Table 7. Energy gap of some solids
Material	Eg (eV)
AgMnO2	1.43
AgInGeSe4	1.58
Ag5IO6	1.4
Ag3AsS3	2.0
Cs2BiAgCl6	2.77
Ag8SnSe6	0.82